Measured properties

FeO (Fm-3m, in iron-deficient Fe₀.₉₃O, by magnetic susceptibility, on a single crystal) was studied experimentally, and its Néel temperature equals 195 K.

As measured, EuSi2 (I41/amd, give or take 2, by magnetic susceptibility, on an epitaxial film) is found to have a Néel temperature of 41 K.

HoTiSi (P4/nmm, of the Ho moments, for Ho) was studied experimentally, and its Néel temperature equals 95 K.

CsEuBr3 (Pnma, by magnetic susceptibility and heat capacity, on a polycrystal) was studied experimentally, and its Néel temperature equals 2 K.